What is the band gap of CsZnDyTe3? It is 2.12 eV.

Take the band gap of Lu0.5Dy0.5VO4 to be about 3.64 eV.

CuY is a metal ($E_g$ = 0 eV).

Mg2Cu is metallic, so its band gap is 0 eV.

Nb0.78Ta0.22CuO3 is characterized by a band gap of about 1.97 eV.

Sr3Sc2Cu2S2O5 exhibits a band gap of approximately 3.14 eV.

Cu0.735Ga0.71Ge0.285S2 ($E_g$ = 2.11 eV) is a semiconductor.

The band gap of Cu1.97Zn0.98Ge0.09Si0.93Se4 (2.04 eV) is narrower than that of CuAlBrCl3 (4.39 eV).

The accepted value for the band gap of Cu2Ga4Te7 is around 1.04 eV.